Laboratory data

According to lab measurements, CaCO3 (R-3c) has a bulk modulus of 76.1 GPa.
According to lab measurements, CaZn(SiO3)2 (C2/c) has a bulk modulus of 109.6 GPa.